Some typical values of the band gap are 3.58 eV for Ba0.75Sr1.25ZnWO6, 1.28 eV for ZnCr2Se4, 2.7 eV for zinc monoselenide (ZnSe), 2.09 eV for zinc metavanadate, 3.84 eV for CsDyZnS3 and 3.9 eV for La2TiZnO6.